How wide is the band gap in Na2Ga2SiS6? It's approximately 3.93 eV. The band gap in ZnYb2S4 amounts to about 2.5 eV. For SbI3(S8)3, the band gap is approximately 2.52 eV. Ba2BiInS5 possesses a band gap of 1.55 eV. K3Cu3Th2S7 (E_g = 2.49 eV) is a semiconductor. Take the band gap of Cu2CdSiS4 to be 2.45 eV.